Table 1. Band gap of some solids
Material	Eg (eV)
P₃Pd₇	0
SrP₂	1.3
FePS	0.25
ZnPS₃	3.4
LuPO₄	8.27
As0.41P0.59	0.19
OsP₄	0.4
CuBi(PSe₃)₂	1.2
GaAs0.6P0.4	1.91
IrP₂	1.1